## WC (P-6m2, powder): Pressure derivative of the isothermal bulk modulus, dK_T/dP at zero pressure, from a third-order Birch-Murnaghan fit (K0 = 397 GPa) to room-temperature volumes up to 59 GPa (positive: stiffens under compression)
Measured results
value: 3.7 GPa/GPa

## NbN (P63/mmc, polycrystal, 99.5% dense): Pressure derivative of the adiabatic bulk modulus, dBs/dP, of polycrystalline hexagonal ε-NbN at zero pressure, from a finite-strain fit of sound speeds to about 12 GPa (positive means stiffening; Bs0 = 373.3 GPa)
Measured results
value: 3.81 GPa/GPa